The accepted value for the band gap of InOOH is 3.7 eV.

Palladium hydride (PdH) is metallic, so its band gap is 0 eV.

Naphthalene's band gap is 5.0 eV.

C28H20F4N6 is a semiconductor whose band gap is around 0.81 eV.